Table 2. Forbidden gap of some solids
Material	E_g (eV)
MnCdTe2	2.1
Ca5MnPb3	0
Li2MnSn3S8	1.28
MnCr2O4	2.5
Li2MnSnSe4	2.03
Sr2MnGe2O7	3.5